Ag2SO3
Band gap: 3.31 eV

SrFBiS2
Band gap: 1.07 eV

Sr2CoGe2S6O
Band gap: 2.77 eV

YMo6S8
Band gap: 0 eV

FeSb2Te
Band gap: 0.27 eV

CeSb2
Band gap: 0 eV

Na2CuSbS3
Band gap: 1.8 eV

SbSeI
Band gap: 1.7 eV

Cs3Sb
Band gap: 1.6 eV

Ba2InSbSe5
Band gap: 1.92 eV